Band gap
- Nd3WO6Cl3: 3.66 eV
- NaBiMoWO8: 3.24 eV